The conduction band of neon (Ne) lies 21.58 eV above its valence band.

It takes approximately 0.2 eV to lift an electron across the band gap of NdNiO₃.

For NdOs₄As₁₂, the band gap is zero.

The band gap of CsNdNb₂O₇ is 3.64 eV.

For neodymium monoselenide (NdSe), the band gap is zero.

NdVO₄ (zircon) is known to have a band gap of 3.72 eV.